Q: What bulk modulus has been measured for BAs (F-43m, zinc blende)?
A: 148 GPa.

Task: give the experimental result for ReO3 (Pm-3m).
Answer: bulk modulus 211 GPa

Task: give the experimental result for NiH (Fm-3m, powder, gamma2, fcc metal lattice with octahedral H (rocksalt), 300 K).
Answer: bulk modulus 191 GPa

Task: give the experimental result for GdBO3 (C2/c, nanostructure, monoclinic pseudo-vaterite, 300 K).
Answer: bulk modulus 170 GPa